The conduction band of ScCuCa0.05O2 lies around 3.93 eV above its valence band.

Barium tin oxide is a wide-gap material. Its band gap is 3.1 eV.

With a band gap of 7.08 eV, gadolinium orthoaluminate (GdAlO₃) is an insulator.

The band gap of Na₂Nb₄O₁₁ is approximately 3.6 eV.